Laboratory data

KPdPS4 (P42/mnm) by measurement -> unit cell a = 8.534 Å, c = 10.559 Å
Yb5Ga2Sb6 (Pbam, 296 K) by measurement -> unit cell a = 7.277 Å, b = 22.91 Å, c = 4.398 Å, 28.20 Å³ per atom
Co3AgP3H2O12 (C2/c, 293 K) by measurement -> unit cell 10.46 Å³ per atom
Pb0.865Sr0.135Se (Fm-3m, rock salt) by measurement -> unit cell a = 6.145 Å